| Compound | Eg (eV) |
|---|---|
| Cu₆Sn₅ | 0 |
| GaCuO₂ (Pna21) | 1.47 |
| SrCu₂As₂ | 0 |
| Cu₂NiSnSe₄ | 1.1 |